The accepted value for the forbidden gap of CsTaGeS5 is 1.99 eV. The forbidden gap is 2.63 eV in AgHgPS4, against 0.89 eV in BiCuOS0.5Se0.5. The valence and conduction bands of plutonium monosulfide are separated by approximately 0.24 eV. The accepted value for the forbidden gap of RuS1.90 is 1.25 eV. Take the forbidden gap of NaBa4Ge3S10Cl to be around 3.49 eV.